Table 3. Band gap of some solids
Material	E_g (eV)
BaPS₃	4.3
BaHgGeSe₄	2.49
Ba₈Sn₄S₁₅	2.31
BaHf0.365Zr0.635S3	1.89
Ba4Hf1.056Zr2.944S12	1.88
BaZnSnSe₄	1.88